The band gap of NpRh2Sn is 0 eV, as it is metallic.

NpRh3 has a band gap of 0 eV. It is a metal.

Np is a metallic conductor, and has no band gap.

Al8Fe4Np is a metal, with no band gap.

The conduction band of Ni(CN)2 lies approximately 2.0 eV above its valence band.

The band gap of Y3Ni is 0 eV, as it is metallic.